The band-gap energy is 0 eV for LaPb3 and 10.1 eV for dilithium tetraborate.